Some typical values of the band gap are 0.64 eV for SnSe0.7Te0.3, 2.96 eV for Zn₃V₂TeO₁₀, 0.73 eV for AgTe, 1.66 eV for Cd0.95Mn0.05Te, 4.48 eV for BaZn(TeO₃)Cl₂, 1.3 eV for MnTe, 3.3 eV for Ba₂CdTeO₆, 0.75 eV for Se0.5Te0.5, 2.31 eV for LiGaTe₂ and 0.3 eV for Sb₂Te₃.